Values from experiment

By experiment, one obtains for K2SnCl6 (Fm-3m, powder) a highest zone-centre phonon of 322 cm⁻¹. By experiment, one obtains for ZrAs2 (Pnma, orthorhombic PbCl2-type, 300 K) a highest zone-centre phonon of 276 cm⁻¹. By experiment, one obtains for NaBH8O7 (P-1, powder) a highest zone-centre phonon of 3590 cm⁻¹. Measurements on Ti2Nb10O29 (Cmcm, powder, 295 K) yield a highest zone-centre phonon of 1001 cm⁻¹. Measurements on Mg2GeO4 (Fd-3m, powder) yield a highest zone-centre phonon of 777 cm⁻¹. Measurements on LiCrO2 (R-3m, powder) yield a highest zone-centre phonon of 589 cm⁻¹. Measurements on TaSiAs (P4/nmm, nanostructure) yield a highest zone-centre phonon of 420 cm⁻¹. By experiment, one obtains for GaSe (R-3m, film, 75 nm) a highest zone-centre phonon of 308 cm⁻¹. By experiment, one obtains for BaO (Fm-3m) a highest zone-centre phonon of 146 cm⁻¹. By experiment, one obtains for BiNbO4 (P-1, powder) a highest zone-centre phonon of 900 cm⁻¹. By experiment, one obtains for Sn0.25Pb0.75Te (Fm-3m, film, 300 K) a highest zone-centre phonon of 35.7 cm⁻¹. By experiment, one obtains for Co(HO)2 (P-3m1, powder, 295 K) a highest zone-centre phonon of 3630 cm⁻¹.